Table 7. Gap of some solids
Material	E_g (eV)
Ca2CdTeO6	3.9
CaFe2O4	1.9